Laboratory data

compound & method & unit cell \\
\hline
MnF2 (P42/mnm, tetragonal rutile type) & experiment & a = 4.874 Å \\
Ag3SbS3 (R3c) & experiment & a = 11.04 Å, c = 8.72 Å, 21.91 Å³ per atom \\
Pd2.928Au0.192Sn0.880 (Pm-3m) & experiment & a = 3.977 Å \\
Fe2As (P4/nmm) & experiment & a = 3.627 Å, c = 5.973 Å, 13.10 Å³ per atom \\
Be (P63/mmc, hcp, 300 K) & experiment & a = 2.286 Å, c = 3.589 Å \\
CF4 (C2/c) & experiment & 13.32 Å³ per atom \\
K2VP2O8 (P4bm) & experiment & a = 8.277 Å, c = 5.42 Å, 14.28 Å³ per atom \\
Co0.6Mn0.4Fe2O4 (Fd-3m) & experiment & a = 8.378 Å \\
TiO2 (P42/mnm) & experiment & a = 4.594 Å, c = 2.959 Å, 10.41 Å³ per atom \\
Cu4FeGe2S7 (C2, 296 K) & experiment & c = 8.342 Å \\
Ir0.8839Fe0.1161O2 (P42/mnm) & experiment & a = 4.486 Å \\
Mg0.5Fe2.5O4 (Fd-3m, inverse spinel, 300 K) & experiment & a = 8.388 Å \\